Experimental results

Task: give the experimental result for LaCuSeO (P4/nmm, roughly, by optical spectroscopy, on an epitaxial film).
Answer: exciton binding 0.05 eV

Task: give the experimental result for GaCuS2 (I-42d, given as a minimum).
Answer: exciton binding 0.029 eV

Q: What exciton binding has been measured for GaSe (P-6m2, on undoped crystals)?
A: 0.0206 eV.

Task: give the experimental result for CuBr (F-43m).
Answer: exciton binding 0.108 eV

Q: What exciton binding has been measured for P (Cmce, at 12 K, by infrared magneto-reflection, on a single crystal)?
A: 0.0097 eV.

Q: What exciton binding has been measured for C (Fd-3m)?
A: 0.08 eV.